Reported measurements

Experiment gives CeFeAsO (P4/nmm, powder) a unit cell of a = 4 Å.
Experiment gives PrB6 (Pm-3m) a unit cell of a = 4.121 Å, 10.00 Å³ per atom.